Experiments find that ErAl2 (Fd-3m, powder, for Er) has an ordered moment of 8.3 μB. Experiments find that NpB2C (R-3m, for Np, 4 K) has an ordered moment of 0.3 μB. Experiments find that CeRhIn5 (P4/mmm, at 1.5 K, by neutron diffraction, on a single crystal, for Ce) has an ordered moment of 0.54 μB. Experiment gives CsMnBi (P4/nmm, powder, for Mn, 8.5 K) an ordered moment of 4.3 μB. Experiments find that Fe3Si (Fm-3m, DO3 ordered, for Fe) has an ordered moment of 1.4 μB. Experiment gives Co2Ti0.8V0.2Sn (Fm-3m, for Co) an ordered moment of 0.98 μB.